[experimental] VN (Fm-3m, film, 300 nm): plasma energy = 6.4 eV
[experimental] TiN (Fm-3m, film): plasma energy = 7.2 eV
[experimental] Si2Ni (Fm-3m): plasma energy = 4.6 eV
[experimental] MnAs (P63/mmc, polycrystal): plasma energy = 3 eV